Bandgap
- CuCrSnSe4: 0.5 eV
- CuBiS2: 1.65 eV
- Cu0.9Ni0.1: 0 eV
- Cu2CdGeSe4: 1.2 eV
- Cu1.10Ga1.09Ge0.91S4: 2.49 eV
- CuGa0.25In0.75Se2: 1.13 eV
- Cu6PS5Cl: 2.22 eV
- UCu2Sn: 0 eV
- Ni3CuN: 0 eV
- CuTaN2: 1.5 eV